Some typical values of the forbidden gap are 0 eV for Bi4Rh, 3.3 eV for BaBi4Ti4O15, 0 eV for Ti3Bi, 0.99 eV for Bi2OS2, 1.1 eV for BiNiO3, 3.1 eV for Bi2Mo2O9, 3.21 eV for Bi2TeO5, 1.63 eV for LiBiO3, 1.5 eV for BiAgOS and 0 eV for Ti4MnBi2.